It takes approximately 1.83 eV to lift an electron across the band gap of ZnSc2S2.8Se1.2.

What is the band gap of ScVO4? It is about 3.49 eV.

Sc6RhTe2 is a metal, with no band gap.

Sc has no band gap: it is a metal.

For Os2Sc, the band gap is zero.

What is the band gap of Sc6FeTe2? It has none, as it is a metal.